Bandgap
- Li2In2SiS6: 3.61 eV
- Cu1.92Zn0.98Ge0.18Si0.85Se4: 1.95 eV